Reported measurements

Experiment gives Si2Ni (Fm-3m) a unit cell of a = 5.41 Å, 13.2 Å³ per atom.